{"formula": "Ce(SiRh)2 (I4/mmm): Approximate Co fraction x in Ce(Rh1-xCox)2Si2 at which the antiferromagnetic order of CeRh2Si2 is lost and gives way to an intermediate-valence state; up to x = 0.125 the Néel temperature falls rapidly as Co replaces Rh", "source": "measured", "value [Co fraction x of the Rh sites]": 0.135}